Energy gap
- Sb2Se1.5Te1.5: 0.09 eV
- SbSI: 1.84 eV
- Ga0.917In0.083As0.079Sb0.921: 0.62 eV
- Cs3Sb2Br9: 2.36 eV
- SbTaO4: 3.7 eV
- Cs3(Sb0.43Bi0.57)2Br9: 2.11 eV
- Sr2Sb2Se3O2: 1.72 eV
- SbO2: 3.26 eV
- Pb3Sb8S15: 1.6 eV
- PbSb2S4: 1.13 eV